| Crystal | Band gap (eV) |
|---|---|
| Cs2MgSn3Se8 | 1.92 |
| NaAsSe2 | 1.87 |
| CuInS1.2Se0.8 | 1.16 |
| Cu2GeS1.8Se1.2 | 1.43 |